Table 9. Bandgap of some solids
Material	$E_g$ (eV)
Cu1.10Ga1.09Ge0.91S4	2.49
Zn0.9Ge0.9Ga0.2N2	3.05
Sr3GeOS4	4.1
germanium(IV) sulfide	3.4
Li0.1Zn0.9Ge1.1Ga0.9N3	3.1
Y3Pt4Ge13	0